LuB12 is a metal (Eg = 0 eV).

With a band gap of around 3.61 eV, CuBS2 is a wide-gap material.

For HfB2, the band gap is zero.

What is the band gap of YB2? It has none, as it is a metal.

LuRh4B4 has no band gap: it is a metal.

YMoB4 possesses a band gap of 0.28 eV.

ScB2 is a metal, with no band gap.

For Mo5SiB2, the band gap is zero.

W2B has no band gap: it is a metal.

For LiAlB14, Eg = 1.82 eV.